C2ReW has a gap of 0 eV. It is a metal. Nb2CCl2 is metallic, so its gap is 0 eV. Ti3GeC2 is a metal ($E_g$ = 0 eV). H4Pb3C4Br4O4 is a wide-gap material with a gap of 3.71 eV. Zr2SC is a metal ($E_g$ = 0 eV). CF0.5 has a gap of 2.2 eV. For CuH3C4IN, the gap is 2.28 eV. Titanium aluminium carbide 312 is metallic, so its gap is 0 eV. The gap in C22H22N2O2S2 amounts to approximately 2.73 eV. What is the gap of vanadium aluminium carbide (V2AlC)? It has none, as it is a metal.